GeS0.46Se0.54
Band gap: 1.36 eV

aluminium sulfide (Al2S3)
Band gap: 4.1 eV

tungsten disulphide
Band gap: 1.35 eV

thallium monosulfide
Band gap: 0.9 eV